MnCr₂O₄ exhibits a band gap of around 2.5 eV.

Eg(MnSiN₂) = 3.5 eV.

For Ni₂MnGa, the band gap is zero.

For Mn₄Si₇, Eg = 0.6 eV.

MnPt has no band gap: it is a metal.

Another example is Cs₄MnSb₂Cl₁₂, with a band gap of 2.98 eV.

MnFeCoGe is a metal (Eg = 0 eV).

MnAl₃ is a metal (Eg = 0 eV).

For MnBi, the band gap is zero.

NaMnPO₄ exhibits a band gap of approximately 5.18 eV.